Measured properties

In the laboratory, BaSmCuS3 (Cmcm, powder) shows a unit cell of b = 13.45 Å. According to lab measurements, BaCdSn (Imma) has a unit cell of a = 5.122 Å, b = 8.477 Å, c = 8.594 Å. In the laboratory, TmMg (Pm-3m) shows a unit cell of a = 3.707 Å, 25.47 Å³ per atom. In the laboratory, SrPbF6 (P42/mcm, powder, 293 K) shows a unit cell of a = 5.217 Å, c = 8.928 Å. In the laboratory, Ag2Te3Mo3O16 (C2, 293 K) shows a unit cell of b = 11.296 Å. In the laboratory, Sr5Ti4O13 (I4/mmm, film, 300 nm) shows a unit cell of c = 35.84 Å. In the laboratory, C4H11O2N2I (P21/c, 120 K) shows a unit cell of 10.23 Å³ per atom. According to lab measurements, SrNiSn3 (I4mm) has a unit cell of a = 4.74 Å, c = 10.88 Å. In the laboratory, TlInTe2 (I4/mcm) shows a unit cell of a = 8.494 Å, c = 7.181 Å, 32.38 Å³ per atom. According to lab measurements, H12PbC4I4N2 (Pna21, 298 K) has a unit cell of a = 10.057 Å, b = 21.376 Å, c = 6.58 Å, 15.38 Å³ per atom. According to lab measurements, C11H12O (P-1, 200 K) has a unit cell of 9.09 Å³ per atom. In the laboratory, HoOs4P12 (Im-3, powder) shows a unit cell of a = 8.058 Å. In the laboratory, C5H10P2O7N2 (P-1, 298 K) shows a unit cell of 9.14 Å³ per atom. According to lab measurements, TbCd2 (P6/mmm) has a unit cell of a = 4.905 Å, c = 3.45 Å, 23.96 Å³ per atom. According to lab measurements, MgAu2F8 (P21/c) has a unit cell of 14.02 Å³ per atom. In the laboratory, FePd (Fm-3m) shows a unit cell of a = 3.8 Å. According to lab measurements, NaGeSbO5 (C2/c) has a unit cell of 12.21 Å³ per atom. According to lab measurements, CaTi4Cu3O12 (Im-3) has a unit cell of a = 7.37 Å, 10.01 Å³ per atom. According to lab measurements, Ce5B4C5 (Pna21) has a unit cell of a = 24.426 Å, b = 8.464 Å, c = 8.501 Å, 15.69 Å³ per atom. In the laboratory, Ge0.84Sn0.16 (P63/mmc, 4-layer polytype) shows a unit cell of a = 4.093 Å, c = 13.397 Å. In the laboratory, KZnB3O6 (P-1, powder, triclinic, edge-sharing BO4, 298 K) shows a unit cell of a = 6.744 Å, b = 6.926 Å, c = 7.072 Å. According to lab measurements, TmPt (Pnma, polycrystal) has a unit cell of a = 6.855 Å, b = 4.446 Å, c = 5.496 Å. In the laboratory, C4H3O4Br (P21/c, 299 K) shows a unit cell of 13.04 Å³ per atom. According to lab measurements, Yb0.33Ca0.67Pd2Al3 (P6/mmm, hexagonal YNi2Al3 type, 300 K) has a unit cell of a = 9.341 Å, c = 4.23 Å. In the laboratory, (NH4)2SiF6 (Fm-3m, powder, 298 K) shows a unit cell of a = 8.395 Å. In the laboratory, BaFe2S2.26Se0.59 (Cmcm, 6 K) shows a unit cell of a = 8.815 Å, b = 11.267 Å, c = 5.289 Å. In the laboratory, YbIn5Co (P4/mmm) shows a unit cell of a = 4.559 Å, c = 7.433 Å, 22.07 Å³ per atom. According to lab measurements, SrVHO2 (P4/mmm, powder) has a unit cell of a = 3.933 Å, c = 3.667 Å. According to lab measurements, MgPr (Pm-3m) has a unit cell of a = 3.912 Å. In the laboratory, CN (Pnnm) shows a unit cell of b = 5.282 Å. According to lab measurements, Er2SeO2 (P-3m1) has a unit cell of a = 3.792 Å, c = 6.743 Å, 16.79 Å³ per atom. In the laboratory, BaGe0.06Ti0.94O3 (P4mm, tetragonal perovskite, 300 K) shows a unit cell of a = 3.994 Å, c = 4.032 Å.